UIr2Si2 is metallic, so its band gap is 0 eV.

UGa2 has a band gap of 0 eV. It is a metal.

The band gap of UFe4P12 (0.05 eV) is narrower than that of Cs2UCl6 (3.17 eV).